Measured properties

TiSi2 (Fddd) by measurement -> formation enthalpy -171 kJ/mol
InNi (P6/mmm, 298.15 K) by measurement -> formation enthalpy -47.35 kJ/mol
F6K2Ni (Fm-3m, at 298 K, by solution calorimetry) by measurement -> formation enthalpy -1963 kJ/mol
Yb5Si4 (Pnma, 298 K) by measurement -> formation enthalpy -478.8 kJ/mol
HfB2 (P6/mmm, 298 K) by measurement -> formation enthalpy -319.6 kJ/mol
CH5NO2 (Pc) by measurement -> formation enthalpy -567.5 kJ/mol
TiAl (P4/mmm) by measurement -> formation enthalpy -73 kJ/mol
Rb2O (Fm-3m, 298 K) by measurement -> formation enthalpy -339 kJ/mol
Cs2NpCl6 (P-3m1, 298 K) by measurement -> formation enthalpy -1960 kJ/mol
BaO2 (I4/mmm, 298 K) by measurement -> formation enthalpy -634.2 kJ/mol
KBF4 (Pnma, 298 K) by measurement -> formation enthalpy -1884 kJ/mol
IrSi (Pnma, powder) by measurement -> formation enthalpy -128.8 kJ/mol
GdPd (Cmcm, by direct synthesis calorimetry) by measurement -> formation enthalpy -165 kJ/mol
BeS (F-43m, 298 K) by measurement -> formation enthalpy -233 kJ/mol
AlNi (Pm-3m, give or take 0.018, at room temperature, by solution calorimetry) by measurement -> formation enthalpy -133 kJ/mol
KTcO4 (I41/a) by measurement -> formation enthalpy -1022 kJ/mol